{"formula": "Cd0.958Y0.042O (Fm-3m, film, transmission)", "source": "measured", "optical gap [eV]": 3.3}
{"formula": "Cs3Bi0.8Sb1.2Br9 (P-3m1, absorption edge)", "source": "measured", "optical gap [eV]": 2.5}
{"formula": "ZrO2 (P21/c, powder, monoclinic, UV-VIS diffuse reflectance)", "source": "measured", "optical gap [eV]": 5.1}
{"formula": "Yb2O3 (Ia-3, at an unstated temperature, by optical measurements)", "source": "measured", "optical gap [eV]": 4.9}
{"formula": "Cs2TeCl6 (Fm-3m, nanostructure, diffuse reflectance)", "source": "measured", "optical gap [eV]": 2.5}
{"formula": "Na2MnGe2Se6 (I4/mcm, an indirect gap, at an unstated temperature, by UV-vis-NIR spectroscopy)", "source": "measured", "optical gap [eV]": 1.9}
{"formula": "Na2HC3N3O3 (Pnma, powder, UV/Vis absorption edge)", "source": "measured", "optical gap [eV]": 5.1}
{"formula": "Sn0.8519Sb0.1481O2 (P42/mnm, nanostructure, Tauc plot of the absorption of a dispersion in water)", "source": "measured", "optical gap [eV]": 4.2}
{"formula": "PbI2 (P63mc, nanostructure, 3 layers, 3 nm, exciton photoluminescence peak wavelength, 4 K)", "source": "measured", "optical gap [eV]": 2.6}
{"formula": "Mo0.5W0.5Se2 (P-6m2, film, 1 layer, micro-photoluminescence, 300 K)", "source": "measured", "optical gap [eV]": 1.6}
{"formula": "CuAlCl4 (P-42c, powder, diffuse reflectance)", "source": "measured", "optical gap [eV]": 4.4}
{"formula": "ZnO0.98F0.02 (P63mc, film, transmittance)", "source": "measured", "optical gap [eV]": 3.4}
{"formula": "Cs4PbCl6 (R-3c, optical absorption)", "source": "measured", "optical gap [eV]": 4.4}
{"formula": "SmScO3 (Pnma, from extrapolating the direct absorption edge, at an unstated temperature, by spectroscopic ellipsometry, on a film)", "source": "measured", "optical gap [eV]": 5.5}
{"formula": "Cd(SbO3)2 (P-31m, at an unstated temperature, from a diffuse-reflectance Tauc plot, on a powder)", "source": "measured", "optical gap [eV]": 3.5}
{"formula": "BN (P63/mmc, hexagonal (hBN), electron energy loss spectroscopy)", "source": "measured", "optical gap [eV]": 5.9}
{"formula": "SmOCl (P4/nmm, powder, tetragonal layered, DyOCl-type, diffuse reflectance spectroscopy)", "source": "measured", "optical gap [eV]": 4.7}
{"formula": "Pr3WO6Cl3 (P63/m, powder, diffuse reflectance)", "source": "measured", "optical gap [eV]": 3.3}
{"formula": "Mo0.976Nb0.024S2 (P63/mmc, film, 3 layers, spectroscopic ellipsometry)", "source": "measured", "optical gap [eV]": 1.9}
{"formula": "V2O5 (Pmmn, film, alpha, orthorhombic, optical measurement)", "source": "measured", "optical gap [eV]": 2.3}
{"formula": "Cs2NaLu0.995Ce0.005Br6 (Fm-3m, first exciton maximum in the excitation spectrum of self-trapped exciton emission, 10 K)", "source": "measured", "optical gap [eV]": 6.5}
{"formula": "Cs2SnCl6 (Fm-3m, powder, cubic vacancy-ordered double perovskite, UV-visible reflectance/absorption)", "source": "measured", "optical gap [eV]": 4.0}
{"formula": "CuRhO2 (R-3m, roughly, at an unstated temperature, by diffuse reflectance, on a powder)", "source": "measured", "optical gap [eV]": 1.9}
{"formula": "NaBr (Fm-3m, lowest absorption peak)", "source": "measured", "optical gap [eV]": 6.7}